Plutonium beryllide (PuBe13) is a metal, with no band gap. PuRu2 is a metallic conductor, and has no band gap. Pt3Te4 is a metal, with no band gap. PtZr is metallic, so its band gap is 0 eV. Nb5OPt3 is a metal (Eg = 0 eV). The band gap of PuPt2In7 is 0 eV, as it is metallic. The accepted value for the band gap of platinum(IV) sulfide is approximately 0.95 eV. What is the band gap of LaPt? It has none, as it is a metal. The band gap is 1.88 eV in cesium hexabromoplatinate (Cs2PtBr6), against 1.36 eV in (NH4)2PtI6.